The valence and conduction bands of IrAsSb are separated by 0.4 eV.

How wide is the band gap in Cs3Sb1.86Bi0.14Cl9? It's 2.88 eV.

The band gap of MnCuSb is 0 eV, as it is metallic.

The accepted value for the band gap of Mg3Sb1.2Bi0.8 is 0.24 eV.

It takes 3.38 eV to lift an electron across the band gap of ZnSb2O6.

For KSb, the band gap is 0.9 eV.

Consider Cs3Sb1.48Bi0.52Cl9, which has a band gap of around 2.83 eV.

K6Sb12O18(SbS3)2 is a semiconductor. Its band gap is approximately 2.25 eV.

The accepted value for the band gap of Sr2Sb2S3O2 is approximately 2.44 eV.

RhAsSb is a narrow-gap material with a band gap of about 0.4 eV.